| Compound | E_g (eV) |
|---|---|
| In2Cu0.9AgTe4 | 0.89 |
| CsInSn₂S₆ | 2.47 |
| lithium thioindate | 3.57 |
| indium(III) phosphide (InP) | 1.35 |
| Li₂In₂GeSe₆ | 2.3 |
| indium sesquitelluride | 1.0 |
| Al1.04In0.96P2 | 2.3 |
| Cu0.2Ag0.8InTe2 | 0.93 |
| In0.8Ga1.2HgSe4 | 1.89 |
| Ga0.8In1.2Se3 | 2.19 |